Chromium monosilicide is a metal (Eg = 0 eV).

Chromium is a metal, with no band gap.

Co2CrAl has a band gap of 0 eV. It is a metal.

What is the band gap of barium chromate? It is approximately 2.63 eV.

What is the band gap of CuCrSnSe4? It is approximately 0.5 eV.

The valence and conduction bands of Bi2CrO6 are separated by about 2.05 eV.